The band-gap energy is 2.13 eV for InBr, 1.12 eV for In8S2.82Te12.18, 2.81 eV for Bi2InTaO7, 0 eV for Pd2HfIn, 0 eV for CoIn8Y2, 2.33 eV for Al0.44In0.56P, 1.82 eV for ZnIn2Se4, 0 eV for La3InO, 0.54 eV for In0.821Ga0.179As and 1.4 eV for Ba2BiInSe5.